The bandgap is 2.52 eV for Cs3Bi1.6Sb0.4Br9, 2.48 eV for Rb₃Sb₂Br₉, 2.05 eV for Cs₃Bi₂I₆Br₃, 5.41 eV for DyOBr, 2.17 eV for potassium hexabromotellurate(IV) and 3.71 eV for H₄Pb₃C₄Br₄O₄.